La2MoO6 is characterized by a band gap of 3.65 eV.

The band gap of LaCu6 is 0 eV, as it is metallic.